The band gap is 0.25 eV for Ti4O7, 3.29 eV for KTiAsO5, 0 eV for GeIrTi, 3.3 eV for Sr0.95Ti0.995Cu0.005O3, 0.38 eV for Gd4Ti(SeO)4 and 1.5 eV for Tl4SnSe4.